CeCo₂Si₂ has no bandgap: it is a metal. CeZn₃P₃ is characterized by a bandgap of about 0.37 eV. Ce(AgGe)₂ has a bandgap of 0 eV. It is a metal. CeAl₄Ni has no bandgap: it is a metal. The valence and conduction bands of CeTi₂O₆ are separated by 2.7 eV. CePt is a metal, with no bandgap. The bandgap of Ce₂RhIn₈ is 0 eV, as it is metallic. CePt₂Sn₂ is a metal, with no bandgap. The bandgap of CeRu₂Si₂ is 0 eV, as it is metallic. CeSb₂ is a metallic conductor, and has no bandgap.